Ge2Ir2La has a band gap of 0 eV. It is a metal.

The band gap in GeSnS3 amounts to 2.23 eV.

It takes 3.0 eV to lift an electron across the band gap of Rb4GeP4S12.

BaGeOS2 has a band gap of 4.43 eV.

The accepted value for the band gap of Pb0.6Ge0.4Se is around 0.4 eV.

The band gap in Ag8GeTe6 amounts to 0.43 eV.

The valence and conduction bands of iron germanium sulfide (Fe2GeS4) are separated by approximately 1.36 eV.

The band gap of CsSmGeSe4 is around 2.2 eV.

Another example is Ca2GeGa2S6O, with a band gap of 3.15 eV.

Pb0.88Ge0.12Se is a narrow-gap material whose band gap is 0.28 eV.